Reported measurements

Te3As2 (C2/m, polycrystal): Solubility limit of Cr in monoclinic As2Te3 at room temperature, as mol % Cr2Te3 along the As2Te3-Cr2Te3 join (Cr nominally replaces As, not Te), in alloys annealed at 330 degC. Alloys richer in Cr also contain a second phase, CrAsTe3 by measurement -> value 3.5 mol % Cr2Te3